Table 8. Band-gap energy of some solids
Material	E_g (eV)
YOF	7.2
InF₃	8.2
PbVO₂(SeO₃)F	2.69
PbClF	5.2